formula	unit cell (experimental)
Mn2AlB2 (Cmmm)	a = 2.92 Å, b = 11.08 Å, c = 2.89 Å, 9.35 Å³ per atom
C5H4ON4ICl (P21/c, 125 K)	12.78 Å³ per atom
AmRh3 (Pm-3m, powder)	a = 4.098 Å
KZnSb (P63/mmc)	a = 4.54 Å, c = 10.5 Å
LuRhPb (P-62m)	c = 3.634 Å
C12H16N6NiO2S2 (P-1, 293 K)	11.05 Å³ per atom
K2PdCl4 (P4/mmm)	a = 7.04 Å, c = 4.1 Å, 29.03 Å³ per atom
MnI2 (P-3m1)	a = 4.16 Å
LaOBr (P4/nmm)	a = 4.159 Å, c = 7.392 Å
PdBr2 (C2/c)	b = 3.96 Å
C11H6S2 (C2/c, 173 K)	11.47 Å³ per atom
SrPdCd2 (Cmcm)	b = 10.63 Å
SnBi4Te7 (P-3m1, powder)	a = 4.404 Å, c = 24.067 Å
LiMn2O4 (Fd-3m)	a = 8.245 Å, 10.01 Å³ per atom
Li2MgPb (Fm-3m)	a = 6.781 Å, 19.49 Å³ per atom
UCoGa (P-62m, 295 K)	a = 6.693 Å
Li (R-3m, 20 K)	a = 3.101 Å, c = 22.765 Å, 21.06 Å³ per atom
Cu2HgSnSe4 (I-42m, powder)	a = 5.829 Å
ScN (Fm-3m)	a = 4.509 Å, 11.46 Å³ per atom
H3CN2O (C2/c, 295 K)	7.16 Å³ per atom
SrC3O6 (P21/c)	13.12 Å³ per atom
Na4CuP6H8O22 (P-1)	11.05 Å³ per atom
ZnH8C6O4 (P-1, 120 K)	9.49 Å³ per atom
CuRh0.9Mn0.1O2 (R-3m)	a = 3.059 Å, c = 17.092 Å
KGdS2 (R-3m)	a = 4.072 Å
C12H40N4Pb3I10 (Cmc21, 2D Ruddlesden-Popper perovskite, n = 3, orthorhombic, Cmc21 setting)	a = 52.016 Å, b = 8.973 Å, c = 8.975 Å
BaAu1.1Ge2.9 (I4mm)	a = 4.615 Å, c = 10.492 Å
LaCuS2 (P21/c)	a = 6.619 Å, b = 7.31 Å, c = 6.926 Å
Rb2TaCuS4 (Fddd)	c = 23.854 Å
Ni0.975In0.025 (Fm-3m)	a = 3.549 Å
KCuTe (P63/mmc)	a = 4.46 Å, c = 9.95 Å, 28.57 Å³ per atom
BiBr3 (P21/c)	a = 6.756 Å, b = 9.848 Å, c = 8.429 Å